AgHgAsS3 possesses an energy gap of 1.9 eV.

AgGaO2 (β) is a semiconductor with an energy gap of 2.18 eV.

The energy gap of AgI (wurtzite) is 3.0 eV.

Ag2S (monoclinic) ($E_g$ = 1.0 eV) is a semiconductor.

Consider CuAgZnSnS4, which has an energy gap of approximately 1.4 eV.

Ag3PS4 is a semiconductor with an energy gap of around 2.43 eV.